Experimental results

compound & method & unit cell \\
\hline
Sr2TmRuO6 (P21/c, powder) & experiment & b = 5.754 Å \\